Bandgap
- NbSn2: 0 eV
- KTa0.5Nb0.5O3: 3.6 eV
- YbNbO4: 4.9 eV
- Nb5GaSn2: 0 eV
- NbBe2: 0 eV
- Na0.5Bi2.5Nb2O9: 3.46 eV